| Crystal | Band gap (eV) |
|---|---|
| Ge₁₂Pt₄Th | 0 |
| B₂Ru₃Th | 0 |
| Rh₃Th₇ | 0 |
| ThO₂ | 5.75 |